The band-gap energy is 0 eV for LaRu2Si2, 1.17 eV for Ba0.928Ca0.072Si2, 0 eV for CeRuSiH, 0.18 eV for Al2(FeSi)3, 4.43 eV for Ba2Si5N8 and 0 eV for ZrRuSi.